Laboratory data

Researchers measured BaGa2As2 (P21/c) and found that its unit cell is a = 7.495 Å.

Researchers measured C2H6Br2SSe (P21/c, 100 K) and found that its unit cell is a = 6.518 Å, b = 6.895 Å, c = 16.17 Å.

When BaFMgP (P4/nmm, powder, LaOAgS-type (1111) tetragonal, 293 K) is measured, the unit cell is a = 4.31 Å, c = 9.503 Å.

Researchers measured BBr3 (P63/m) and found that its unit cell is a = 6.406 Å, c = 6.864 Å, 30.49 Å³ per atom.

When V0.6Mo0.4O2 (P42/mnm, tetragonal rutile-type (average structure), 300 K) is measured, the unit cell is a = 4.649 Å, c = 2.862 Å.

When Sr2DyRuO6 (P21/c, powder, monoclinic B-site ordered double perovskite, P21/n setting, 300 K) is measured, the unit cell is a = 5.777 Å, b = 5.795 Å, c = 8.185 Å.

When Ce2PdIn8 (P4/mmm, tetragonal Ho2CoGa8-type) is measured, the unit cell is a = 4.695 Å, c = 12.2 Å.

Researchers measured Zn2Te3O8 (C2/c) and found that its unit cell is a = 12.681 Å, b = 5.2 Å, c = 11.786 Å.

When Mn3Al2Si3O12 (Ia-3d, 261 K) is measured, the unit cell is a = 11.615 Å, 9.79 Å³ per atom.

Researchers measured LiMn2O4 (Fd-3m) and found that its unit cell is a = 8.236 Å, 9.98 Å³ per atom.

When Rb2PuCl4O2 (C2/m, 100 K) is measured, the unit cell is 26.12 Å³ per atom.

When Na6MgS4O16 (P21/c) is measured, the unit cell is 12.57 Å³ per atom.

Researchers measured Sn4Au (Aea2) and found that its unit cell is a = 6.512 Å, b = 6.516 Å, c = 11.707 Å, 24.84 Å³ per atom.

When Cu2V2O7 (C2/c, 295 K) is measured, the unit cell is a = 7.686 Å, b = 8.034 Å, c = 10.121 Å.

When Sn0.93Ga0.07 (I41/amd, beta-Sn (tetragonal)) is measured, the unit cell is a = 5.784 Å, c = 3.168 Å.

Researchers measured Sm3Rh2 (R-3) and found that its unit cell is a = 8.701 Å, c = 16.526 Å.